Hg3In2Te6
Gap: 0.72 eV

Ga2Se0.3Te2.7
Gap: 1.15 eV

chromium(II) telluride (CrTe)
Gap: 0 eV

K2ZnTe2
Gap: 3.0 eV

ZnSe0.91Te0.09
Gap: 2.42 eV

TaPdTe5
Gap: 0 eV

Pb0.94Sn0.06Se0.94Te0.06
Gap: 0.16 eV

antimony telluride iodide
Gap: 1.28 eV

Ge3Bi2Te6
Gap: 0.24 eV

Ce2TeO2
Gap: 2.1 eV